Measured properties

[experimental] Cs2SnI6 (Fm-3m, powder, 10 K): unit cell = a = 11.53 Å
[experimental] NdCuMo2O8 (Pbca): unit cell = a = 9.84 Å, b = 14.76 Å, c = 10.36 Å, 15.7 Å³ per atom
[experimental] LiV2O4 (Fd-3m, cubic spinel): unit cell = a = 8.24 Å
[experimental] Ca2Y2Si4H2CO16 (Pnma): unit cell = a = 14.31 Å, b = 13.01 Å, c = 6.76 Å, 11.6 Å³ per atom
[experimental] Rb4O6 (I-4, powder, tetragonal, charge-ordered, 100 K): unit cell = a = 8.67 Å, c = 10.36 Å
[experimental] Al3C16N2O21 (C2/c, 100 K): unit cell = 15.7 Å³ per atom
[experimental] TiCr2 (Fd-3m, polycrystal): unit cell = a = 6.94 Å
[experimental] C16H12N2O8PtS4 (P-1, 173 K): unit cell = 11.5 Å³ per atom
[experimental] Bi (R-3m, 78 K): unit cell = a = 4.54 Å, c = 11.81 Å, 35.1 Å³ per atom
[experimental] BaTi2O5 (C2/m): unit cell = 12.7 Å³ per atom
[experimental] Rb2ThSi3O9 (P63/m, 293 K): unit cell = a = 7.31 Å, c = 10.6 Å, 16.3 Å³ per atom
[experimental] YGa6 (P4/nbm): unit cell = a = 5.95 Å, c = 7.55 Å, 19.1 Å³ per atom
[experimental] KSbP2S6 (P21, 293 K): unit cell = 24.6 Å³ per atom
[experimental] Pb2O3 (P21/c): unit cell = 15.3 Å³ per atom
[experimental] CaAg (Cmcm): unit cell = a = 4.08 Å, b = 11.48 Å, c = 4.65 Å, 27.2 Å³ per atom
[experimental] Gd3InN (Pm-3m): unit cell = a = 4.86 Å, 23.0 Å³ per atom
[experimental] C5H9ONS (P21/c, 213 K): unit cell = 10.3 Å³ per atom
[experimental] V2SnC (P63/mmc): unit cell = a = 2.98 Å, c = 13.44 Å
[experimental] Ca3CuIrO6 (C2/c): unit cell = 12.3 Å³ per atom
[experimental] Ho2NiGe3 (P6/mmm): unit cell = a = 4.06 Å, c = 3.97 Å
[experimental] TiHfInC (P63/mmc): unit cell = c = 14.43 Å
[experimental] Li2LaTa2O7 (I4/mmm): unit cell = a = 3.92 Å, c = 19.09 Å, 12.3 Å³ per atom
[experimental] Co2.5Al0.5O4 (Fd-3m): unit cell = a = 8.09 Å
[experimental] B2O3 (P3121): unit cell = a = 4.34 Å, c = 8.34 Å